Measured properties

When MnP2H12C6O14 (P-1) is measured, the unit cell is 9.82 Å³ per atom.